[experimental] InAs (F-43m, film): Saturation moment per Mn atom at 5 K in In1-xMnxAs, lower end of the 2.3 to 2.5 muB range found for x = 0.042 to 0.105 (all retained Mn counted as substitutional, so an underestimate): value = 2.3 muB per Mn